formula, source, magnetic order
"CeFeAsO (P4/nmm, of the Ce moments, with the iron moments in stripes, by neutron and resonant x-ray scattering, on a single crystal, at low temperature, for Ce)", measured, antiferromagnetic
"Cu2MnSnS4 (I-42m, of the Mn moments, with k = (1/2, 0, 1/2), at 2 K, by neutron diffraction, on a single crystal, for Mn)", measured, antiferromagnetic